The band gap is 2.7 eV for Sr2ZnCu2(SO)2 and 0 eV for Rh4Sn13Sr3.